LiMgVO₄ is known to have a band gap of approximately 3.43 eV. With a band gap of 2.99 eV, Pb₅(VO₄)₃Cl is a semiconductor. Al₁₀V is a metal, with no band gap. With a band gap of around 3.64 eV, Lu0.5Dy0.5VO4 is a wide-gap material. Ni₃V₂O₈ and Ti0.9532V0.0468O2 have band gaps of 2.29 and 3.12 eV, respectively.